composition & method & bulk modulus [GPa] \\
\hline
Pb (Fm-3m, powder, fcc (cF4), 300 K) & experiment & 42 \\
Al2SiO5 (P-1) & experiment & 193 \\
Fe (Im-3m) & experiment & 166.9 \\
ZrFe2 (Fd-3m, polycrystal) & experiment & 129 \\
CdGeAs2 (I-42d) & experiment & 69.9 \\
Zn8Cu5 (I-43m, powder) & experiment & 121 \\
YbFe2Ge2 (I4/mmm, powder, 295 K) & experiment & 161 \\
CaNbF6 (Fm-3m, 295 K) & experiment & 33.7 \\
Tm (P63/mmc) & experiment & 44.5 \\
ZnO (P63mc) & experiment & 143 \\
Sr2N (R-3m, powder) & experiment & 33 \\
MgSO4 (Cmcm, powder) & experiment & 64.11 \\